YCrB4
Band gap: 0.2 eV

HoFe0.5Cr0.5O3
Band gap: 1.94 eV

Cr23C6
Band gap: 0 eV

LaCrO3
Band gap: 3.21 eV

YCr6Ge6
Band gap: 0 eV

NiCr2O4
Band gap: 1.8 eV

CrSBr
Band gap: 1.5 eV

CrBr3
Band gap: 1.48 eV

CuCrSnSe4
Band gap: 0.5 eV

TbCrO3
Band gap: 3.27 eV